What is the bandgap of lithium nickel phosphate? It is around 5.1 eV.

What is the bandgap of Cu0.9Ni0.1? It has none, as it is a metal.

For InNi3, the bandgap is zero.

LaNi2Ge2 has no bandgap: it is a metal.